For BaHf0.057Zr0.943S3, the band gap is around 1.87 eV.

E_g(zirconium(II) iodide) = 0.1 eV.